Table 2. Band gap of some solids
Material	$E_g$ (eV)
Rb2Au2I6	1.11
SrAuSi3	0
K2Au2SnS4	2.78
AuTh2	0
AuTeI	0.9
Au3Cu	0